Bandgap
- Cs2SnCl2.68Br3.32: 3.55 eV
- CeClO: 3.05 eV
- C16H24Br2Cl2CuN2: 2.09 eV
- Ca3Fe2Cl2O5: 2.08 eV